The band gap is 5.6 eV for lanthanum lutetium oxide (LaLuO3), 0 eV for LaCoGe3, 0 eV for AlLa3, 0 eV for LaMgZn2, 1.6 eV for LaYbS3 and 3.8 eV for lanthanum dititanate (La2Ti2O7).